formula	resistivity (experimental) [μΩ cm]
CeRh2As2 (P4/nmm, tetragonal CaBe2Ge2-type, 295 K)	84.8
Ca(FeAs)2 (I4/mmm, along c, 295 K)	456